Nb6C5
Gap: 0 eV

Sr2FeNbO6
Gap: 2.06 eV

Nb3Ir
Gap: 0 eV

FeNb2O6
Gap: 2.08 eV